BaPtP is a metal, with no bandgap. Pt5Th has no bandgap: it is a metal. MgPtSi is metallic, so its bandgap is 0 eV. Zr5Pt3 is a metallic conductor, and has no bandgap.